formula & method & Debye temperature [K] \\
\hline
Ag (Fm-3m) & experiment & 225 \\
LaRu4Sb12 (Im-3, calorimetric) & experiment & 275 \\
SrPtBi2 (Pnma, ceramic, orthorhombic LuNiSn2-type, calorimetric) & experiment & 173 \\
Se (P3121) & experiment & 152 \\
TiNi (P21/m, polycrystal, calorimetric) & experiment & 356 \\
ZrInPd2 (Fm-3m, polycrystal, calorimetric) & experiment & 221 \\
Ba2TeO (P4/nmm, calorimetric) & experiment & 158 \\
Mo4Ga20Se (I4/m, powder, tetragonal Mo4Ga21 type, calorimetric) & experiment & 281 \\
BaRu2As2 (I4/mmm, ceramic, ThCr2Si2-type tetragonal, calorimetric) & experiment & 271 \\
Fe0.404Ni0.596 (Fm-3m, elastic) & experiment & 436 \\
LaZn11 (I41/amd, calorimetric) & experiment & 353 \\
Fe81.3Ga18.7 (Im-3m, elastic) & experiment & 396 \\
CaC6 (R-3m, calorimetric) & experiment & 598 \\
Pu (P21/m, polycrystal, elastic) & experiment & 207 \\
RuB2 (Pmmn, ceramic, orthorhombic, calorimetric) & experiment & 701 \\
Re0.8Mo0.2 (P63/mmc, calorimetric) & experiment & 364 \\